The band gap is 0 eV for CaTl3, 2.0 eV for Tl2Ge2Se5, 1.88 eV for Tl3Bi3(PS4)4, 1.5 eV for Tl2S5, 2.1 eV for Tl4GeS4 and 0 eV for Tl2Pt3.